The band gap of niobium diarsenide (NbAs2) is 0 eV, as it is metallic. Eg(Tl3NbS4) = 2.58 eV. The band gap in Pb3Nb4O13 amounts to 2.95 eV. Nb2Sn2O7 has a wider band gap (2.3 eV) than triniobium octabromide (0.37 eV). It takes 3.95 eV to lift an electron across the band gap of La3Ga5.5Nb0.5O14. AgNb0.35Ta0.65O3 is a semiconductor with a band gap of 3.0 eV. Ytterbium orthoniobate (YbNbO4) is characterized by a band gap of 4.9 eV. The band gap of Nb0.875Ti0.125 is 0 eV, as it is metallic. Nb0.6Ir0.4 is metallic, so its band gap is 0 eV.